CsSnBr2.01Cl0.99 is a semiconductor. Its gap is around 2.1 eV.

For BiSCl, $E_g$ = 1.89 eV.